FeSi (P213, cubic B20) by measurement -> highest zone-centre phonon 436 cm⁻¹
Ba2MgUO6 (Fm-3m, powder) by measurement -> highest zone-centre phonon 753 cm⁻¹
Sr2Fe0.74Ni0.25Te0.90O6 (C2/m, 295 K) by measurement -> highest zone-centre phonon 752 cm⁻¹
Nd2O3 (Ia-3, powder) by measurement -> highest zone-centre phonon 539 cm⁻¹
LiAgC2 (P-6m2) by measurement -> highest zone-centre phonon 1962 cm⁻¹
N2 (Pa-3) by measurement -> highest zone-centre phonon 2328 cm⁻¹
Fe3O4 (Fd-3m, magnetite (inverse spinel)) by measurement -> highest zone-centre phonon 667 cm⁻¹
SrRu2O6 (P-31m, powder, layered hexagonal, Ru honeycomb, 300 K) by measurement -> highest zone-centre phonon 632.5 cm⁻¹
SbPO4 (P21/m, powder, monoclinic layered, 300 K) by measurement -> highest zone-centre phonon 1053 cm⁻¹
HgS (P3121, powder, cinnabar) by measurement -> highest zone-centre phonon 347.6 cm⁻¹
CaMg0.91Fe0.09SiO4 (Pnma, 293 K) by measurement -> highest zone-centre phonon 954 cm⁻¹
V2ZnO6 (C2/m, powder) by measurement -> highest zone-centre phonon 914 cm⁻¹
Sr3.5Ru(CN)3 (P63) by measurement -> highest zone-centre phonon 1634 cm⁻¹
BCl (P42/nmc) by measurement -> highest zone-centre phonon 1302 cm⁻¹
Co3S4 (Fd-3m, film, cubic thiospinel) by measurement -> highest zone-centre phonon 389 cm⁻¹
Gd3Ga5O12 (Ia-3d, 295 K) by measurement -> highest zone-centre phonon 740.4 cm⁻¹
Mg(GaO2)2 (Fd-3m) by measurement -> highest zone-centre phonon 744 cm⁻¹
FeWO4 (P2/c) by measurement -> highest zone-centre phonon 875 cm⁻¹
NO (P21/c, 12 K) by measurement -> highest zone-centre phonon 1866 cm⁻¹
In2FeS4 (Fd-3m) by measurement -> highest zone-centre phonon 370 cm⁻¹
Fe2O3 (Ia-3, powder) by measurement -> highest zone-centre phonon 635 cm⁻¹
MnF2 (P42/mnm) by measurement -> highest zone-centre phonon 476 cm⁻¹
YbPO4 (I41/amd, 295 K) by measurement -> highest zone-centre phonon 1065 cm⁻¹
K2O2 (Cmce, powder) by measurement -> highest zone-centre phonon 762 cm⁻¹
Cs2PtBr4 (P4/mmm, powder) by measurement -> highest zone-centre phonon 229 cm⁻¹
BaWO4 (I41/a, powder, scheelite, tetragonal) by measurement -> highest zone-centre phonon 924 cm⁻¹
Cs3NbO8 (I-42m, powder) by measurement -> highest zone-centre phonon 835 cm⁻¹
LiCl (Fm-3m, film) by measurement -> highest zone-centre phonon 201 cm⁻¹
Co2MnGa (Fm-3m, film) by measurement -> highest zone-centre phonon 260 cm⁻¹
AlSb (F-43m, film) by measurement -> highest zone-centre phonon 322 cm⁻¹
Sr2NaIO6 (P21/c, powder) by measurement -> highest zone-centre phonon 725 cm⁻¹
Gd2Hf2O7 (Fd-3m, powder) by measurement -> highest zone-centre phonon 767 cm⁻¹